Measured properties

compound, source, unit cell
"SrLaFeRuO6 (Pnma, 300 K)", measured, c = 5.58 Å
Ti1.056Al1.899Ni0.045 (I41/amd), measured, "a = 3.96 Å, c = 24.3 Å"
Sr2ZrTiO6 (Pm-3m), measured, a = 4 Å
SrPbO3 (Pnma), measured, "a = 5.96 Å, b = 8.32 Å, c = 5.86 Å, 14.5 Å³ per atom"
"Cd0.896Zn0.104O (Fm-3m, film)", measured, a = 4.65 Å
HfCuGe (I4/mmm), measured, a = 3.76 Å
"CaMgNi4 (Fd-3m, 297 K)", measured, a = 6.97 Å
"C10H14CoN4O8 (P-1, 100 K)", measured, 9.4 Å³ per atom
"Ce3Cd2As6 (C2/m, monoclinic Cd-vacancy-ordered superstructure, 293 K)", measured, "a = 21.62 Å, b = 4.06 Å, c = 12.22 Å"
"IrF4 (Fdd2, powder, 296 K)", measured, b = 9.64 Å
Sr2PrO4 (Pbam), measured, "a = 6.12 Å, b = 10.28 Å, c = 3.59 Å, 16.1 Å³ per atom"
"CuCrS2 (R3m, ceramic, trigonal layered R3m, 300 K)", measured, "a = 3.47 Å, c = 18.63 Å"
"C6H4S4 (P-1, 100 K)", measured, "a = 8.31 Å, b = 12.78 Å, c = 7.96 Å"
"FeCo (Im-3m, 295 K)", measured, a = 2.86 Å
"ZrTe3 (P21/m, powder)", measured, "a = 5.89 Å, b = 3.92 Å, c = 10.1 Å"
"Y4Mo4O11 (Pbam, 293 K)", measured, "a = 10.66 Å, b = 15.82 Å, c = 5.65 Å, 12.5 Å³ per atom"
"ErCr3(BO3)4 (R32, powder, alpha, rhombohedral huntite-type, hexagonal setting, 300 K)", measured, "a = 9.46 Å, c = 7.47 Å"
CoPd (Fm-3m), measured, a = 3.75 Å
"C20H10F7NO6S4 (P-1, 300 K)", measured, "a = 8.61 Å, b = 13.66 Å, c = 21.3 Å"
Y6Ni2.26Al0.74 (Immm), measured, "a = 9.38 Å, b = 9.59 Å, c = 9.96 Å"
Mo0.523Ti0.467C0.010 (Im-3m), measured, a = 3.17 Å
"Tb3CoGe2 (Pnma, polycrystal)", measured, "a = 11.49 Å, b = 4.17 Å, c = 11.1 Å"
"V (Im-3m, 300 K)", measured, "a = 3.03 Å, 13.9 Å³ per atom"
"H16C6BrN (P31c, 90 K)", measured, "a = 8.36 Å, c = 7.31 Å, 9.2 Å³ per atom"
LiCa9CoP7O28 (R3c), measured, "a = 10.33 Å, c = 37.1 Å, 12.4 Å³ per atom"
CrSe (P63/mmc), measured, "a = 3.71 Å, c = 6.03 Å, 18.0 Å³ per atom"
"RbRuF6 (R-3, powder)", measured, c = 7.66 Å
"CeO2 (Fm-3m, powder, fluorite)", measured, a = 5.41 Å
"Ag2F3 (Pnma, powder, orthorhombic KAgF3-type distorted perovskite, Pnma setting)", measured, "a = 6.54 Å, b = 7.56 Å, c = 5.85 Å"
ScInAg2 (Fm-3m), measured, "a = 6.72 Å, 19.0 Å³ per atom"
Cs2U3Te2O14 (P-1), measured, 19.0 Å³ per atom
Bi2Se3 (Pnma), measured, "a = 11.83 Å, b = 4.09 Å, c = 11.62 Å, 28.1 Å³ per atom"